Measured properties

By experiment, one obtains for V2Ni3O8 (Cmce, for Ni, 0.1 K) an ordered moment of 2.4 μB. Measurements on Na3Ni2BiO6 (C2/m, for Ni, 2 K) yield an ordered moment of 2.16 μB. By experiment, one obtains for FeWO4 (P2/c, at 30 K, by neutron diffraction, on a powder, for Fe) an ordered moment of 4.75 μB. By experiment, one obtains for Co1.21V1.79O4 (Fd-3m, for Co) an ordered moment of 2.99 μB.